LuCo2 has no bandgap: it is a metal. Another example is CLYC, with a bandgap of 7.5 eV. It takes around 4.65 eV to lift an electron across the bandgap of trilithium tantalate. The accepted value for the bandgap of Li2CdSnSe4 is about 2.2 eV. Lithium triborate has a 7.78 eV bandgap. For cesium lithium molybdate (CsLiMoO4), the bandgap is 4.2 eV. Li2Cd3(SeO3)4 is a wide-gap material. Its bandgap is about 4.88 eV. For LiC12, the bandgap is zero. LiTa3(Bi2O7)2 is characterized by a bandgap of 3.5 eV. How wide is the bandgap in Li2BaGeSe4? It's about 2.4 eV.